| Crystal | E_g (eV) |
|---|---|
| thallium monobromide (TlBr) | 2.68 |
| Tl₄SnSe₄ | 1.5 |
| thallium sesquioxide | 1.4 |
| Tl₂Hg₃Se₄ | 1.57 |
| thallium tetrathiophosphate (Tl₃PS₄) | 2.2 |
| Tl₂GeS₃ | 2.3 |
| UTl₃ | 0 |
| thallium pentasulfide (Tl₂S₅) | 1.5 |
| thulium sesquisulfide | 2.43 |
| CeTmS₃ | 1.3 |